| Crystal | Gap (eV) |
|---|---|
| Ca2.5Sr0.5Ti2O7 | 3.9 |
| Tl₂SiS₃ | 2.6 |